Band gap
- AgBi(PS₃)₂: 1.7 eV
- GaS: 2.5 eV
- GeS0.39Se0.61: 1.33 eV
- Pb₃Sb₈S₁₅: 1.6 eV
- ScMo₆S₈: 0 eV
- SnS1.76Se0.24: 1.95 eV